| Material | Band gap (eV) |
|---|---|
| LiNb₃O₈ | 3.71 |
| NbRh | 0 |
| Nb₂SC | 0 |
| NdMo₆Se₈ | 0 |
| Li₂Nd₂Ti₃O₁₀ | 3.65 |
| NdO | 0 |
| Nd₂O₃ | 4.6 |
| Nd₄(GeS₄)₃ | 2.62 |
| NdTe₂ | 0.48 |
| NdNiO₃ | 0.2 |